Xenon (Xe)'s bandgap is 9.3 eV.

The bandgap in tungsten(IV) sulfide amounts to 1.35 eV.

W3Os is a metallic conductor, and has no bandgap.

For CsAl0.33W1.67O6, the bandgap is approximately 3.5 eV.